The bandgap of Ir4Sc5Si10 is 0 eV, as it is metallic. The bandgap of Ce2IrIn8 is 0 eV, as it is metallic. With a bandgap of 2.4 eV, TaIrSn is a semiconductor. Ir2Lu is metallic, so its bandgap is 0 eV. For Sr2IrO4, the bandgap is about 0.62 eV. IrP2 ($E_g$ = 1.1 eV) is a semiconductor.